TlTaS3 possesses a band gap of about 0.78 eV. The band gap of TlI is 2.8 eV. Tl2Hg3Se4's band gap is about 1.57 eV. HgTlS2 is known to have a band gap of around 1.28 eV.